Li0.1Zn0.9Ge1.1Ga0.9N3 possesses a forbidden gap of 3.1 eV. The forbidden gap of Cd0.37Zn0.63Se is about 2.23 eV. ZnFe₂O₄ has a 1.9 eV forbidden gap. Consider BaZnGeSe₄, which has a forbidden gap of 2.46 eV. How wide is the forbidden gap in BaZnSnS₄? It's around 3.25 eV. For Zn₅In₂S₈, the forbidden gap is 2.84 eV.